The band gap is 1.8 eV for BTON (BaTaO2N), 2.78 eV for Ba2Sb2O2S3, 4.43 eV for barium molybdate (BaMoO4) and 0 eV for BaSn3.